Experimental results

Ca0.96Fe0.04O (Fm-3m) | measured | unit cell a = 4.8 Å
SmP2H9O11 (P21/c) | measured | unit cell 9.8 Å³ per atom